Ni2Mo3O8
Gap: 1.7 eV

LaNi5
Gap: 0 eV

ZrNi2Al
Gap: 0 eV

HfNi2Al
Gap: 0 eV

Ni3Al
Gap: 0 eV

NiHf2
Gap: 0 eV

YbNi2Ge2
Gap: 0 eV

Mo2NiB2
Gap: 0 eV

Ni4Mo
Gap: 0 eV

ThNiAsN
Gap: 0 eV